Table 5. Band-gap energy of some solids
Material	$E_g$ (eV)
sodium chloride (NaCl)	8.7
NaH₄C₃N₃O₄	5.06